C6H6O4N2S (P21/c, 273 K) by measurement -> unit cell 10.92 Å³ per atom
Ni3TeO6 (R3, powder, 295 K) by measurement -> unit cell a = 5.106 Å, c = 13.762 Å
Pr2C(NO)2 (P-3m1, powder) by measurement -> unit cell a = 3.914 Å, c = 8.332 Å
CoF2 (P42/mnm) by measurement -> unit cell c = 3.177 Å
KRb2MoF6 (Fm-3m) by measurement -> unit cell a = 8.911 Å, 17.69 Å³ per atom
NaB5PbO9 (P21/c, 296 K) by measurement -> unit cell 11.02 Å³ per atom
Sr2Cr1.104Re0.896O6 (Fm-3m) by measurement -> unit cell a = 7.815 Å
Zn0.07Ga0.93N0.93O0.07 (P63mc) by measurement -> unit cell a = 3.197 Å, c = 5.19 Å